Table 4. Energy gap of some solids
Material	$E_g$ (eV)
CsZnHoTe3	2.12
CuH3C4IN	2.28